Values from experiment

Task: give the experimental result for Al2.328Ge0.684Ni1.988 (P-3m1).
Answer: unit cell a = 4.053 Å, c = 4.835 Å

Task: give the experimental result for BaSi2B2O8 (Pnma).
Answer: unit cell a = 8.141 Å, b = 8.176 Å, c = 9.038 Å, 11.57 Å³ per atom